Some typical values of the gap are 0 eV for Zr5Pt3 and 0 eV for UPt.